Table 8. Bandgap of some solids
Material	$E_g$ (eV)
samarium niobate	4.95
samarium(II) telluride (SmTe)	0.63
SmSF	2.53
samarium copper oxide	1.2
samarium orthoferrite	2.06
samarium sesquioxide (Sm₂O₃)	5.0
samarium (Sm)	0
SmHfO₂N	2.85
Li₂CdSnSe₄	2.2
SnS0.4Se1.6	1.41